| Crystal | Band-gap energy (eV) |
|---|---|
| DyMo₆S₈ | 0 |
| Dy(FeGe)₂ | 0 |
| Dy₂O₃ | 5.0 |
| DyOBr | 5.41 |
| Cu₃DyS₃ | 1.6 |
| DyNiSb | 0.13 |
| DyNbO₄ | 4.93 |
| TlDyP₂Se₆ | 2.03 |
| Dy₄O₄Se₃ | 1.32 |
| CsCdDySe₃ | 2.57 |